The accepted value for the gap of Sr₄Ta₂O₉ is 4.81 eV.

Ag₂CrO₄ is a semiconductor. Its gap is 1.8 eV.

The conduction band of Dy₄O₄Se₃ lies around 1.32 eV above its valence band.

C₅H₆IN₃O₂ is a semiconductor whose gap is 2.53 eV.

Bi₄Br₃IO₄ ($E_g$ = 2.02 eV) is a semiconductor.

Y₂O₂S is characterized by a gap of approximately 4.7 eV.